The gap of AgZnPS4 is approximately 2.76 eV.

Thorium monophosphide is a metal ($E_g$ = 0 eV).

Another example is NaSnP, with a gap of 0.95 eV.

CaPt3P is metallic, so its gap is 0 eV.